Another example is Zn₂TiO₄, with a bandgap of 3.44 eV. The bandgap of ZnHg₃S₂Cl₄ is 2.65 eV. The accepted value for the bandgap of Cu1.97Zn0.98Ge0.09Si0.93Se4 is around 2.04 eV. Cu2ZnSn0.5Si0.5S4 is known to have a bandgap of 1.7 eV. The conduction band of ZnSnSb₂ lies about 0.4 eV above its valence band. CaMgZnN₂ (Eg = 2.45 eV) is a semiconductor.